Consider In4S5, which has a band gap of approximately 0.9 eV. What is the band gap of Cu2Sn3S7? It is 0.93 eV. CoNi2S4 is metallic, so its band gap is 0 eV. CeYbS3 is a semiconductor. Its band gap is 1.3 eV. SnS1.25Se0.75 has a 1.71 eV band gap. Take the band gap of MgYb2S4 to be 2.5 eV. The band gap in LaSO amounts to 2.56 eV. Another example is Cu0.65Ga0.615Ge0.375S2, with a band gap of about 2.36 eV. What is the band gap of Tl2S? It is around 1.2 eV. GeS0.15Se0.85 is a semiconductor whose band gap is 1.21 eV.